The band gap is 2.61 eV for Zn0.92Cd0.08Se, 1.8 eV for ZnCe₆Si₂S₁₄, 2.34 eV for Zn0.9Mn0.1Ga2Se4, 3.92 eV for Mg0.27Zn0.73O, 1.12 eV for Eu(ZnAs)₂, 2.6 eV for In₂O₃(ZnO)₃, 1.95 eV for Cu1.92Zn0.98Ge0.18Si0.85Se4, 1.9 eV for Zn₂Mo₃O₈, 0.4 eV for LaZn₃P₃ and 2.12 eV for CsZnPrTe₃.